For Sc, the bandgap is zero. Sc2Se3 has a bandgap of 2.13 eV. Sc2S3 is characterized by a bandgap of about 2.8 eV. For ScAu, the bandgap is zero. Another example is ScP, with a bandgap of 1.1 eV. CeScO3 is characterized by a bandgap of approximately 2.91 eV.